InTlSnS₄
Bandgap: 1.8 eV

Pb0.93Sn0.07Te
Bandgap: 0.16 eV

Sn2SbS1.5Se0.5I3
Bandgap: 1.55 eV

Cu2ZnSn0.3Ge0.7S4
Bandgap: 1.98 eV

SnTe(PbSe)₄
Bandgap: 0.14 eV

Cu₂BaSnS₄
Bandgap: 1.95 eV

HfNiSn
Bandgap: 0.49 eV

Zr₃Sn
Bandgap: 0 eV

Nb₂SnO₆
Bandgap: 2.3 eV

CsSnBr0.99Cl2.01
Bandgap: 2.42 eV